Table 8. Band gap of some solids
Material	E_g (eV)
ThSeO	1.65
silver selenite	3.72